HfZr2 is a metallic conductor, and has no band gap.

The band gap of ZrTe5 (0.07 eV) is narrower than that of NaZrCuS3 (1.4 eV).

Zr is a metal ($E_g$ = 0 eV).

Zr2Co has no band gap: it is a metal.

Bi2Zr2O7 ($E_g$ = 2.27 eV) is a semiconductor.

ZrGeTe is a metal ($E_g$ = 0 eV).

Ba3Zr2S7 is a semiconductor whose band gap is about 1.28 eV.